CdSe
Gap: 1.74 eV

Cd0.9482Zn0.0518Te
Gap: 1.54 eV